## YbB12 (Fm-3m, cubic UB12-type)
Lab-measured results
unit cell: a = 7.469 Å

## C6H2IN2S (Fdd2, 296 K)
Lab-measured results
unit cell: a = 20.892 Å, b = 33.38 Å, c = 3.942 Å, 14.32 Å³ per atom

## CuH2SO5 (P-1, 100 K)
Lab-measured results
unit cell: a = 5.028 Å, b = 5.15 Å, c = 7.561 Å

## VP2Pb2O9 (P21/c, 293 K)
Lab-measured results
unit cell: 13.64 Å³ per atom

## K2VCuSe4 (Fddd, 293 K)
Lab-measured results
unit cell: a = 5.631 Å, b = 13.264 Å, c = 23.468 Å, 27.39 Å³ per atom

## C4H14Cl2NiN2O6 (P21/c, 120 K)
Lab-measured results
unit cell: a = 9.484 Å

## Ca2PdGe3 (P6/mmm)
Lab-measured results
unit cell: a = 8.488 Å, c = 4.191 Å

## MnBi2Te4 (R-3m)
Lab-measured results
unit cell: a = 4.334 Å, c = 40.931 Å

## GaFeO3 (Pna21, 295 K)
Lab-measured results
unit cell: a = 5.076 Å, b = 8.73 Å, c = 9.376 Å

## BaV2CuO7 (Pnma)
Lab-measured results
unit cell: a = 15.051 Å, b = 5.514 Å, c = 7.513 Å, 14.17 Å³ per atom

## ZnAg (Pm-3m)
Lab-measured results
unit cell: a = 3.156 Å, 15.72 Å³ per atom

## KCu3P3O10F4 (C2/c, 120 K)
Lab-measured results
unit cell: 12.78 Å³ per atom

## KZrCuSe3 (Cmcm, 113 K)
Lab-measured results
unit cell: a = 3.874 Å, b = 14.506 Å, c = 10.159 Å

## C5H9NO3S (P1, 250 K)
Lab-measured results
unit cell: a = 5.076 Å, b = 5.858 Å, c = 6.504 Å

## Ce21Fe8Bi7C12 (Fm-3m, 293 K)
Lab-measured results
unit cell: a = 16.299 Å, 22.55 Å³ per atom

## NaCdBi (Pnma)
Lab-measured results
unit cell: a = 8.081 Å, b = 4.803 Å, c = 8.732 Å

## Ba3P2O8 (R-3m, 300 K)
Lab-measured results
unit cell: a = 5.602 Å, c = 20.988 Å, 14.63 Å³ per atom

## HoAl3 (R-3m)
Lab-measured results
unit cell: a = 6.132 Å, c = 20.986 Å, 18.98 Å³ per atom

## Nb2AlC (P63/mmc, powder)
Lab-measured results
unit cell: a = 3.106 Å

## C11H11ClS (P-1, 120 K)
Lab-measured results
unit cell: 9.95 Å³ per atom

## ErCuTe2BrO6 (P21/c, 293 K)
Lab-measured results
unit cell: 16.88 Å³ per atom

## ErMnO3 (Pnma, powder, 300 K)
Lab-measured results
unit cell: b = 7.341 Å

## Ni(AsO3)2 (P-31m, powder)
Lab-measured results
unit cell: a = 4.758 Å, c = 4.435 Å

## CoReO4 (Cmmm)
Lab-measured results
unit cell: a = 6.516 Å, b = 6.742 Å, c = 2.892 Å

## MnCN10H6 (P21/c, 200 K)
Lab-measured results
unit cell: 11.11 Å³ per atom

## Cu2WSe4 (I-42m, powder)
Lab-measured results
unit cell: a = 5.558 Å, c = 10.694 Å

## H14C4N2Cl2O (C2/c, 297 K)
Lab-measured results
unit cell: 9.08 Å³ per atom

## ZrCl4 (Pa-3)
Lab-measured results
unit cell: a = 10.32 Å, 27.48 Å³ per atom

## Y1.6La0.4Ni7 (P63/mmc)
Lab-measured results
unit cell: a = 4.981 Å, c = 24.244 Å

## SrNdCuS3 (Pnma, powder, 295 K)
Lab-measured results
unit cell: c = 11.468 Å

## La(GaRh)2 (P4/nmm, powder)
Lab-measured results
unit cell: a = 4.342 Å, c = 9.917 Å

## GdH2ClO2 (P21/m, 293 K)
Lab-measured results
unit cell: a = 6.18 Å, b = 3.757 Å, c = 6.734 Å